Table 9. Band gap of some solids
Material	Eg (eV)
CoSc	0
Sc₆NiTe₂	0
ScC	0
ZnSc₂Se₄	1.35